Sr2Ti0.6Mn0.4O4 (I4/mmm, UV-Vis-NIR against BaSO4) | experimental | band gap 1.8 eV
Lu0.5Tb0.5VO4 (I41/amd, diffuse reflectance) | experimental | band gap 3.0 eV
Ni0.97Fe0.03O (Fm-3m, film, optical transmission) | experimental | band gap 3.6 eV
Cu3N (Pm-3m, film, cubic anti-ReO3, optical transmittance/reflectance and photothermal deflection spectroscopy, 300 K) | experimental | band gap 1.5 eV
V2O3 (C2/c, monoclinic, antiferromagnetic insulator, optical conductivity) | experimental | band gap 0.8 eV
Cs2AgSbBr6 (Fm-3m, film, photothermal deflection spectroscopy) | experimental | band gap 2.2 eV
In0.03Ga0.97Sb (F-43m, diffuse reflectance) | experimental | band gap 0.7 eV
SrTiO3 (Pm-3m, powder, diffuse reflectance) | experimental | band gap 3.1 eV
Ga2O3 (R-3c, film, UV-vis transmittance) | experimental | band gap 5.0 eV
GaAs0.82P0.18 (F-43m, photoluminescence) | experimental | band gap 1.7 eV
GaSeB0.001 (P-6m2, optical absorption, 295 K) | experimental | band gap 2.0 eV
Bi4BrI3O4 (P4/nmm, optical absorption edge) | experimental | band gap 1.8 eV
Cu7GeSe5I (F-43m, powder, cubic argyrodite, diffuse reflection, 300 K) | experimental | band gap 1.3 eV
Ga0.85In0.15Se (P-6m2, quoted from Karatay et al.) | experimental | band gap 1.9 eV
Cu2BaSnS4 (P31, film, trigonal, spectroscopic ellipsometry, 296 K) | experimental | band gap 2.1 eV
NiO (R-3m, powder, diffuse reflectance) | experimental | band gap 3.9 eV
In2Se2.49Te0.51 (P61, film, optical transmission) | experimental | band gap 1.4 eV
Zn0.99Fe0.01O (P63mc, doped, wurtzite, diffuse reflectance) | experimental | band gap 3.3 eV
AgSbTe2 (Fm-3m, optical reflectance) | experimental | band gap 0.3 eV
(Al0.52Ga0.48)2O3 (C2/m, beta, monoclinic, XPS energy-loss onset) | experimental | band gap 5.8 eV
InBO3 (R-3c, powder) | experimental | band gap 5.4 eV
Y3Si5N9O (Pbcm, powder) | experimental | band gap 4.0 eV
CdSiP2 (I-42d, chalcopyrite) | experimental | band gap 2.1 eV
ZnIn2S4 (P63mc, powder, hexagonal, UV-vis diffuse reflectance) | experimental | band gap 2.4 eV
Li5AlSe4 (P21/m, powder, monoclinic Li5GaS4-type, diffuse reflectance spectroscopy) | experimental | band gap 3.6 eV
CdI2 (P63mc, an indirect gap, at an unstated temperature, by optical absorption, on a single crystal) | experimental | band gap 3.2 eV
Al1.36Ga0.64O3 (R-3c, XPS energy-loss onset) | experimental | band gap 7.3 eV
CdSe0.8Te0.2 (P63mc, film, optical absorption) | experimental | band gap 1.6 eV
PrO2 (Fm-3m, powder, fluorite, diffuse reflectance) | experimental | band gap 2.0 eV
Na6ZnSe4 (P63mc, powder, diffuse reflectance) | experimental | band gap 3.0 eV
TiO2 (I41/amd, film, anatase, spectroscopic ellipsometry) | experimental | band gap 3.3 eV
MgCu2SiS4 (Pmn21, powder, UV/Vis/NIR diffuse reflectance) | experimental | band gap 3.2 eV